The valence and conduction bands of ZrTe5 are separated by approximately 0.07 eV. ZrB12 is metallic, so its band gap is 0 eV. It takes 3.4 eV to lift an electron across the band gap of BaZr0.96Fe0.04O3. Ni5Zr is a metallic conductor, and has no band gap. E_g(BaHf0.64Zr0.36S3) = 1.96 eV. CsZr0.5W1.5O6 is known to have a band gap of 3.5 eV.